It takes 1.9 eV to lift an electron across the band gap of NdZnAsO.

Eg(neodymium orthochromite) = 3.1 eV.

Neodymium ditelluride (NdTe2) has a 0.48 eV band gap.

NdMo6Se8 is a metal, with no band gap.

Consider La3NbO7, which has a band gap of approximately 3.9 eV.

NbPS has no band gap: it is a metal.

Nb0.78Ta0.22CuO3 exhibits a band gap of about 1.97 eV.

Samarium orthoniobate possesses a band gap of approximately 4.95 eV.

Another example is LiNb0.75Ta0.25O3, with a band gap of 4.1 eV.

AlNb2 is metallic, so its band gap is 0 eV.